Laboratory data

ZrO2 (P42/nmc, powder): Highest PbO content at which the metastable ZrO2-PbO solid solution, crystallised at low temperature, stays tetragonal; with more Pb (30 to 50 mol% PbO) it is cubic | measured | value 30 mol% PbO